Another example is Zn(IO₃)₂, with a band gap of about 3.9 eV.

Y₃Fe₅O₁₂ ($E_g$ = 2.8 eV) is a semiconductor.